{"formula": "ReO3 (Pm-3m, powder): Pressure at which ReO3, cubic Pm-3m at ambient pressure, was found to be tetragonal P4/mbm through rotation of its ReO6 octahedra on compression; it is cubic Im-3 by 7.3 kbar (a later single-crystal study did not find the intermediate tetragonal phase)", "source": "measured", "value [kbar]": 5.2}
{"formula": "CeRh2Si2 (I4/mmm, body-centred tetragonal): suppression of AF1 order (AF1 to paramagnetic), Pc", "source": "measured", "value [kbar]": 9.8}
{"formula": "MnSi (P213, B20 cubic): suppression of helimagnetic order (T_C tends to zero)", "source": "measured", "value [kbar]": 14.6}
{"formula": "SmS (Fm-3m, black to golden SmS (isostructural, cubic), 300 K): black to golden isostructural first-order transition (Pc1)", "source": "measured", "value [kbar]": 7}
{"formula": "SmS (Fm-3m, rock salt, black to golden phase): black semiconducting to golden metallic phase", "source": "measured", "value [kbar]": 6.5}
{"formula": "EuO (Fm-3m): Compression under high pressure (not uniaxial stress): pressure at which the band gap of rock-salt EuO closes, seen as an insulator-to-metal transition in optical reflection", "source": "measured", "value [kbar]": 140}
{"formula": "AlNi3 (Pm-3m): Critical hydrostatic pressure at which ferromagnetic order in Ni3Al vanishes (Curie temperature extrapolates to zero), located by the peak in the T^2 coefficient of the resistivity (uncertainty 2 kbar)", "source": "measured", "value [kbar]": 82}
{"formula": "NiS2 (Pa-3, cubic pyrite): insulator-to-metal transition, approximate", "source": "measured", "value [kbar]": 30}
{"formula": "NiS2 (Pa-3, pyrite): bulk insulator-to-metal transition under pressure", "source": "measured", "value [kbar]": 46}
{"formula": "V2O3 (R-3c, rhombohedral metal to monoclinic insulator): critical pressure above which the metallic state is stable down to the lowest temperature", "source": "measured", "value [kbar]": 26}
{"formula": "BaSe (Fm-3m): Pressure at which BaSe transforms from the rock-salt (B1) to the CsCl (B2) structure on compression (uncertainty ±2 kbar)", "source": "measured", "value [kbar]": 60}
{"formula": "CuBr (F-43m): Pressure at which zinc-blende CuBr transforms to the tetragonal high-pressure phase (centre of a very narrow transition range, ±5 kbar)", "source": "measured", "value [kbar]": 46}
{"formula": "V3Si (Pm-3n): Hydrostatic pressure at which a pressure-induced phase transition was seen at low temperature, through the superconducting Tc, in a nontransforming V3Si crystal (one that stays cubic on cooling at ambient pressure)", "source": "measured", "value [kbar]": 28.6}
{"formula": "ZrZn2 (Fd-3m, 2.3 K): Critical hydrostatic pressure (compression, not uniaxial stress) at which the ordered ferromagnetic moment, 0.17 muB per formula unit at ambient pressure, drops discontinuously to zero at 2.3 K", "source": "measured", "value [kbar]": 16.5}
{"formula": "Ti (P6/mmm, 293 K): Equilibrium pressure at 20 °C between hcp (alpha) Ti and omega (P6/mmm) Ti, found with shear applied under pressure to overcome the hysteresis; hcp is the stable phase below this pressure and omega above it", "source": "measured", "value [kbar]": 20}
{"formula": "BaRuO3 (Pm-3m, powder): Pressure up to which BaRuO3 stays a cubic perovskite, its Ru-O bond shortening continuously (a lower bound: the highest pressure applied, with no structural transition seen)", "source": "measured", "value [kbar]": 100}